[lab-measured] K (Im-3m): bulk modulus = 3.2 GPa
[lab-measured] Ni3P (I-4, 295 K): bulk modulus = 195 GPa
[lab-measured] Al2SiO5 (Pnma): bulk modulus = 171 GPa
[lab-measured] CaSnO3 (Pnma): bulk modulus = 163 GPa
[lab-measured] NaOsO3 (Pnma, orthorhombic perovskite): bulk modulus = 152 GPa
[lab-measured] BaWO4 (I41/a, powder, scheelite, 300 K): bulk modulus = 52 GPa
[lab-measured] Gd2Ti2O7 (Fd-3m): bulk modulus = 176 GPa
[lab-measured] Al2O3 (R-3c, 295 K): bulk modulus = 253.5 GPa
[lab-measured] SmVO4 (I41/a, powder): bulk modulus = 133 GPa
[lab-measured] ZrV2 (Fd-3m): bulk modulus = 135.1 GPa
[lab-measured] VFe (Im-3m): bulk modulus = 161 GPa
[lab-measured] Fe3C (Pnma, powder, 295 K): bulk modulus = 174 GPa